Some typical values of the band gap are 0 eV for VH0.5 and 5.06 eV for Na2HC3N3O3.